C (Fd-3m): relative change of the refractive index per GPa of pressure, (1/n) dn/dP (negative: the index falls), from a fit up to 9 GPa | measured | value -3.6 × 10⁻⁴ per GPa